Band gap
- Na2GeSe3: 2.6 eV
- Cs2NaInCl6: 4.9 eV
- Na2SrGeS4: 3.8 eV
- Na2CaV4O12: 2.92 eV
- NaCl: 8.7 eV
- Cs2NaYI6: 3.65 eV